Table 4. Band gap of some solids
Material	E_g (eV)
V3Au	0
AuPb2	0
Ti3Au	0
EuAuSb	0
Nb3Au	0
CeAuSb2	0
AlAu4	0
CaAu5	0
Mn2Au	0
AuZn3	0